Experimental results

Cr1.8Fe0.2O3 (R-3c) by measurement -> unit cell a = 4.971 Å, c = 13.599 Å
GeO2 (P3221, alpha-quartz type, 300 K) by measurement -> unit cell a = 4.987 Å, c = 5.652 Å
BaMg2Pb2 (P4/nmm) by measurement -> unit cell a = 5 Å, c = 12.11 Å, 30.27 Å³ per atom
ScNiSb (F-43m, powder, half-Heusler, MgAgAs type, 300 K) by measurement -> unit cell a = 6.076 Å
KZnCO3F (P-6c2, 293 K) by measurement -> unit cell a = 5.018 Å, c = 8.355 Å, 13.02 Å³ per atom
Fe0.6Ni1.4P2S6 (C2/m) by measurement -> unit cell a = 5.867 Å, b = 10.166 Å, c = 6.666 Å
C7H7NO2S4 (P21/c, 100 K) by measurement -> unit cell 11.97 Å³ per atom
KTbH6C4O11 (C2/c, 296 K) by measurement -> unit cell 11.46 Å³ per atom
Rb2CdSiO4 (C2221) by measurement -> unit cell a = 11.023 Å, b = 11.426 Å, c = 16.725 Å, 16.46 Å³ per atom
Fe2B4Mo (Immm) by measurement -> unit cell a = 2.984 Å, b = 3.128 Å, c = 12.7 Å, 8.47 Å³ per atom
TlTbTe2 (R-3m) by measurement -> unit cell a = 4.416 Å, c = 24.27 Å
C33H20 (I-4, 293 K) by measurement -> unit cell a = 12.92 Å, c = 7.236 Å, 11.39 Å³ per atom
CaMnSi (P4/nmm) by measurement -> unit cell a = 4.178 Å, c = 7.158 Å, 20.82 Å³ per atom
ZnSb2O6 (P42/mnm) by measurement -> unit cell a = 4.66 Å, c = 9.24 Å, 11.15 Å³ per atom
ScTlSe2 (R-3m, powder) by measurement -> unit cell a = 3.937 Å, c = 23.194 Å
BaRh4Sb10Sn2 (Im-3, filled skutterudite, 300 K) by measurement -> unit cell a = 9.306 Å
Lu2CuB4O10 (P21/c) by measurement -> unit cell 8.85 Å³ per atom
SmZnPb (P63/mmc, powder) by measurement -> unit cell a = 4.581 Å, c = 16.238 Å
CuC2S2N2 (P-1, 300 K) by measurement -> unit cell 17.25 Å³ per atom
C3H7O2N (P212121, 293 K) by measurement -> unit cell a = 5.794 Å, b = 5.928 Å, c = 12.26 Å, 8.10 Å³ per atom
Gd5Ir2Sb (I4/mcm) by measurement -> unit cell a = 7.752 Å, c = 13.613 Å
C7H11Cl2N2 (P-1, 295 K) by measurement -> unit cell 10.45 Å³ per atom
CoH18CSeN7Cl2 (C2/m, 293 K) by measurement -> unit cell 9.90 Å³ per atom
ZrP1.54S0.46 (P4/nmm, tetragonal PbFCl type) by measurement -> unit cell a = 3.585 Å, c = 7.804 Å